| Material | Band gap (eV) |
|---|---|
| Ca₂FeOsO₆ | 1.2 |
| ScCuCa0.01O2 | 3.91 |
| CaPtIn₂ | 0 |
| CaFeSeO (Pnma) | 1.83 |